The accepted value for the band gap of CaFeSeO (Pnma) is about 1.83 eV. Eg(MgGa2Se4 (I-4)) = 2.96 eV. Cu1.93Zn0.98Si1.03Se4 is a semiconductor. Its band gap is 2.22 eV. For Cd0.37Zn0.63Se, the band gap is approximately 2.23 eV. For SnS1.4Se0.6, the band gap is approximately 1.65 eV. Eg(Rb2Ag2GeSe4) = 1.83 eV. Consider EuCu2SnSe4, which has a band gap of around 1.55 eV. It takes 0.89 eV to lift an electron across the band gap of BiCuOS0.5Se0.5. The accepted value for the band gap of CuSbSe2 is 1.1 eV. The band gap of Bi2Se3 is 0.27 eV.